CuI is a semiconductor whose band gap is about 3.0 eV.

Tm(IO3)3's band gap is about 4.1 eV.

With a band gap of about 1.11 eV, Rb2Au2I6 is a semiconductor.

Another example is Bi4Br3IO4, with a band gap of around 2.02 eV.